| Crystal | Band-gap energy (eV) |
|---|---|
| Rb0.25WO3 | 0 |
| CuBi(WO4)2 | 1.8 |
| CsIn0.33W1.67O6 | 3.5 |
| Bi2W2O9 | 3.0 |
| Be22W | 0 |
| CsAl0.33W1.67O6 | 3.5 |
| W2Zr | 0 |
| MoWC2 | 0 |
| Cs2WO1.3Cl4.7 | 1.35 |
| As3W2 | 0 |